Laboratory data

TiB2 (P6/mmm, powder) | experimental | bulk modulus 260 GPa
W (Im-3m, 298 K) | experimental | bulk modulus 311 GPa
LiCoO2 (R-3m, powder) | experimental | bulk modulus 149 GPa
MgCr2O4 (Cmcm, with its pressure derivative fixed at 4, by x-ray diffraction under pressure) | experimental | bulk modulus 185 GPa
Mo (Im-3m, 298 K) | experimental | bulk modulus 263 GPa
Pu0.9764Ga0.0236 (Fm-3m, 299.9 K) | experimental | bulk modulus 31 GPa
VBiO3 (Pm-3m, powder) | experimental | bulk modulus 165 GPa
EuB6 (Pm-3m) | experimental | bulk modulus 141 GPa
Nd (P63/mmc, 4-layer polytype) | experimental | bulk modulus 32 GPa
CeAl3 (P63/mmc) | experimental | bulk modulus 41 GPa
B12Se (R-3m, powder, rhombohedral, alpha-B12 related, 300 K) | experimental | bulk modulus 155 GPa
AgBr (Fm-3m, 300 K) | experimental | bulk modulus 40 GPa
NaNO3 (R-3c) | experimental | bulk modulus 26 GPa
Eu2O3 (Ia-3, powder) | experimental | bulk modulus 140 GPa
MgO (Fm-3m, rock salt, 300 K) | experimental | bulk modulus 163 GPa
Ba2ZnTeO6 (R-3m, 12-layer polytype, powder) | experimental | bulk modulus 108 GPa
CaO (Fm-3m) | experimental | bulk modulus 113 GPa
K1.1Na0.9Mg(CO3)2 (R-3m) | experimental | bulk modulus 55 GPa
Ge0.98Ga0.02Te (R3m) | experimental | bulk modulus 38 GPa
Fe2SiO4 (Pnma) | experimental | bulk modulus 138 GPa
PuTe (Fm-3m) | experimental | bulk modulus 34 GPa
LiBr (Fm-3m, 4.2 K) | experimental | bulk modulus 26 GPa
BS (R-3m, powder, rhombohedral r-BS, 300 K) | experimental | bulk modulus 42 GPa
NdCoAsO (P4/nmm, powder, 300 K) | experimental | bulk modulus 111 GPa